Experimental results

NaI (Fm-3m): Wavelength of the weak sub-gap luminescence band of the F centre (I vacancy holding one electron) in NaI, emitted from its relaxed excited state by measurement -> value 2.2 micrometre